Table 1. Bandgap of some solids
Material	E_g (eV)
K₂Ti₆O₁₃	3.5
K₂PdC₂	2.55
KGaGeSe₄	2.32
KCu₄Se₃	0